Some typical values of the band-gap energy are 2.45 eV for Na2FeH4C5(N2O)3, 0 eV for VH0.5, 3.39 eV for MoH2Te2O8, 1.4 eV for C26H16, 2.3 eV for C22H18NPCuI and 1.36 eV for (NH4)2PtI6.